| Compound | Eg (eV) |
|---|---|
| Cs3Sb0.26Bi1.74Cl9 | 2.95 |
| Re6Se8Cl2 | 1.58 |
| Bi2ClIO2 | 1.86 |
| Bi4Cl3IO4 | 2.24 |
| BiTeCl | 0.7 |
| Ca3Fe2Cl2O5 | 2.08 |
| La3WO6Cl3 | 3.84 |
| Pb4SCl6 | 2.5 |
| Cs2SnCl5.77Br0.23 | 4.63 |
| CsNiCl3 | 3.51 |